Some typical values of the band gap are 0.23 eV for BaZn₂As₂ and 0.7 eV for In3As1.989P1.011.